GeTa3 is a metallic conductor, and has no band gap.

The conduction band of Ge(BiTe2)2 lies 0.2 eV above its valence band.